Values from experiment

composition, source, unit cell
CrP (Pnma), experimental, "a = 5.36 Å, b = 3.11 Å, c = 6.02 Å"
Na4Sc2P3O12 (C2/c), experimental, 12.20 Å³ per atom
"SbPH2F10 (P21/c, 130 K)", experimental, 13.20 Å³ per atom
"AsS (P21/c, 296 K)", experimental, 24.90 Å³ per atom
"LaCo0.7Nb0.3O3 (P21/c, ceramic, monoclinic perovskite, P2_1/n setting)", experimental, "a = 5.491 Å, b = 5.556 Å, c = 7.785 Å"
"BH7C5NClO2 (Pc, 293 K)", experimental, 10.64 Å³ per atom
HoAsO4 (I41/amd), experimental, "a = 7.05 Å, c = 6.29 Å"
"Gd4GeI6 (C2/c, 293 K)", experimental, 35.63 Å³ per atom
ZnCO3 (R-3c), experimental, "a = 4.646 Å, c = 15.002 Å"
"C8H2Cl4Na2O6Pb (C2/c, 291 K)", experimental, 18.10 Å³ per atom
"H5C6N4Cl (P21/c, 100 K)", experimental, 10.77 Å³ per atom
"SrH18O10 (P4/ncc, 100 K)", experimental, "a = 8.99 Å, c = 11.534 Å, 8.04 Å³ per atom"
Ta3CrS6 (P6322), experimental, "a = 5.72 Å, c = 12.128 Å"
"PbS (Fm-3m, powder, rock salt, 1.2 K)", experimental, a = 5.908 Å
"KMoH4C6NO9 (P21/c, 293 K)", experimental, 13.33 Å³ per atom
Ce3Mg0.5SiS7 (P63), experimental, "a = 10.239 Å, c = 5.722 Å"
Ca0.99Mg0.01TiO3 (Pnma), experimental, a = 5.434 Å
"AgC6O4N3H6 (P21/c, 298 K)", experimental, 10.22 Å³ per atom
Cu6PS5Br (Cc), experimental, 17.41 Å³ per atom
"WF5 (C2/m, powder, 293 K)", experimental, "a = 9.644 Å, b = 14.321 Å, c = 5.249 Å"
K2ThMo3O12 (C2/c), experimental, 15.33 Å³ per atom
"C8H8Cl2N4Pd (P-1, 150 K)", experimental, 11.57 Å³ per atom
"SrCaCoOsO6 (P21/c, 300 K)", experimental, "a = 5.522 Å, b = 5.541 Å"
"YbOCl (P4/nmm, powder)", experimental, "a = 3.85 Å, c = 6.56 Å"